Band gap
- CuInS1.2Se0.8: 1.16 eV
- Cs₂Sb₂Sn₃S₁₀: 2.34 eV
- Sr₂CoGe₂S₆O: 2.77 eV
- Bi₂Te₂S: 0.22 eV
- Cu₂BaSnSe₂S₂: 1.63 eV
- SnS0.34Se1.66: 1.41 eV